Table 4. Band-gap energy of some solids
Material	Eg (eV)
U2PtC2	0
UPtGa	0
PrPt3Si	0
EuPt4Ge12	0